| Crystal | $E_g$ (eV) |
|---|---|
| LaMgZn₂ | 0 |
| ZnGeN₂ | 3.3 |
| ZnMn₂O₄ | 1.7 |
| Ag₂ZnSiS₄ | 3.28 |
| BaZn₂As₂ | 0.23 |
| ZnI₂ | 4.75 |
| ZnGa₂GeN₄ | 3.02 |
| Mn0.47Zn0.53SiN2 | 3.8 |
| BaZnSnS₄ | 3.25 |
| Zn₂TiO₄ | 3.44 |